Take the band gap of Sb2Se3 to be around 1.2 eV.

The band gap in Cs2CdGe3Se8 amounts to about 2.49 eV.

CdSe is a semiconductor whose band gap is 1.74 eV.

The valence and conduction bands of SnSe are separated by 0.9 eV.

Hg0.85Mn0.15Se (E_g = 0.41 eV) is a narrow-gap material.

It takes 0.43 eV to lift an electron across the band gap of Fe0.17ZrSe2.

The band gap in Tl2In2SeS3 amounts to about 2.19 eV.

What is the band gap of LaSeF (P4/nmm)? It is 2.2 eV.

Take the band gap of LiIn2CuSe4 to be 1.5 eV.

HfS0.4Se1.6 has a band gap of around 1.35 eV.